The accepted value for the gap of barium chromate(VI) is about 2.63 eV. Bi4Br3IO4's gap is 2.02 eV.